Band gap
- Cs3Sb0.48Bi1.52Cl9: 2.88 eV
- Y2InSbO7: 2.62 eV